Gap
- Na2Te3Mo3O16: 2.95 eV
- Bi2TeSe2: 0.25 eV
- CsZnGdTe3: 2.12 eV
- Bi2TeO5: 3.21 eV
- Sr2Ni0.4Zn0.6TeO6: 3.86 eV
- TeO2: 3.8 eV